- SnPt (P63/mmc): unit cell (experimental) a = 4.108 Å, c = 5.45 Å, 19.91 Å³ per atom
- NiV2O6 (Pbcn, powder, columbite, orthorhombic, Pbcn setting, 300 K): unit cell (experimental) a = 13.352 Å
- ZnFe4NiO8 (Fd-3m): unit cell (experimental) a = 8.398 Å
- CdP2O6 (Pbca): unit cell (experimental) a = 7.037 Å, b = 9.607 Å, c = 13.7 Å, 12.86 Å³ per atom
- C4H4NO (P-1, 293 K): unit cell (experimental) 9.19 Å³ per atom
- PbF2 (Fm-3m): unit cell (experimental) a = 5.94 Å, 17.46 Å³ per atom
- K2Si2Pb2O7 (P-3, powder): unit cell (experimental) a = 5.63 Å, c = 7.59 Å
- ErNi2B2C (I4/mmm): unit cell (experimental) a = 3.509 Å, c = 10.582 Å
- BaTm2NiO5 (Pnma): unit cell (experimental) a = 12.2 Å, b = 5.659 Å, c = 6.974 Å, 13.37 Å³ per atom
- Pr2Fe17 (R-3m, polycrystal): unit cell (experimental) a = 8.565 Å, c = 12.439 Å
- Ce2NCl3 (Ibam): unit cell (experimental) a = 13.602 Å, b = 6.89 Å, c = 6.14 Å
- KNi2S2 (I4/mmm): unit cell (experimental) a = 3.791 Å, c = 12.829 Å, 18.44 Å³ per atom